The accepted value for the band gap of Ga2Se1.2Te1.8 is about 1.3 eV. What is the band gap of Ga3Zr5? It has none, as it is a metal. The valence and conduction bands of NdGaO3 are separated by 3.8 eV. Al0.4Ga0.6Sb (Eg = 1.16 eV) is a semiconductor. How wide is the band gap in AgGaS2? It's about 2.7 eV. The valence and conduction bands of Ga2.5As1.5Se1.5 are separated by approximately 1.6 eV.